| Compound | E_g (eV) |
|---|---|
| Tl2InGaTe4 | 0.88 |
| mercury selenogallate | 1.95 |
| Mn2Ga | 0 |
| UGa2 | 0 |